Bi6Fe2Ti3O18
Bandgap: 2.5 eV

Ti0.2Ta0.8S2
Bandgap: 0 eV

Sm2Ti2S2O5
Bandgap: 2.0 eV

SrLa2Ti3O10
Bandgap: 3.14 eV

TiH2
Bandgap: 0 eV

Ti4O7
Bandgap: 0.25 eV